PbBi0.4Sb1.6Te4 is a narrow-gap material whose bandgap is about 0.16 eV. It takes 2.55 eV to lift an electron across the bandgap of PbBiO2Cl. SnTe(PbSe)4 possesses a bandgap of approximately 0.14 eV. CsPbBr2.7Cl0.3's bandgap is 2.36 eV. Lead hafnate (PbHfO3) is characterized by a bandgap of 3.4 eV. Take the bandgap of lead(II) selenide to be about 0.27 eV.